| Material | Eg (eV) |
|---|---|
| Sb0.4Bi0.6SeI | 1.34 |
| Cs4CuSb2Cl12 | 1.0 |